PtBiSe
Band gap: 0 eV

PuPd3
Band gap: 0 eV